Sr3.00N0.92O0.060Sb1.00 is characterized by a band gap of about 1.15 eV.

For Si3N4, E_g = 5.05 eV.

For BaHfN2, E_g = 2.17 eV.

ZrN is metallic, so its band gap is 0 eV.

LiZnN exhibits a band gap of 1.98 eV.

VN0.80 is metallic, so its band gap is 0 eV.

BaZrN2 exhibits a band gap of 1.97 eV.

For HfN, the band gap is zero.

How wide is the band gap in C20H6F12N2S2? It's around 2.91 eV.

Ti3N4 exhibits a band gap of 0.93 eV.